Sn4Ir has no bandgap: it is a metal. SnBr2's bandgap is approximately 3.4 eV.